The bandgap of Cu2Sb is 0 eV, as it is metallic.

Consider Ca5Sb2(NH)2, which has a bandgap of about 1.88 eV.

ZnSb is known to have a bandgap of about 0.56 eV.

The accepted value for the bandgap of AlSb is around 1.6 eV.

The conduction band of Sb4Cl2O5 lies 3.4 eV above its valence band.

ZnSb2O6 is characterized by a bandgap of 3.38 eV.

Take the bandgap of Ba2DySbO6 to be 4.52 eV.

Gd2FeSbO7 has a wider bandgap (2.15 eV) than Cs3Sb (1.6 eV).

Consider HoNiSb, which has a bandgap of 0.15 eV.